Measurements on CeIr3Si2 (Imma, from the specific heat, on a single crystal) yield a Néel temperature of 3.9 K. By experiment, one obtains for Ga3Pu (P63/mmc, by magnetic measurements) a Néel temperature of 24 K. By experiment, one obtains for PdCrO2 (R-3m, by heat capacity, on a polycrystal) a Néel temperature of 37.5 K. By experiment, one obtains for TmMnO3 (P63cm, roughly, of the Mn moments, for Mn) a Néel temperature of 84 K.